| Compound | $E_g$ (eV) |
|---|---|
| manganese disulfide | 2.0 |
| CsCdAuS2 | 3.06 |